Some typical values of the band gap are 5.3 eV for La2O2SO4, 0 eV for lanthanum pentanickel (LaNi5), 0 eV for LaPd3, 0 eV for B2LaRh3, 0 eV for LaNiPO and 2.83 eV for La3AsS5Br2.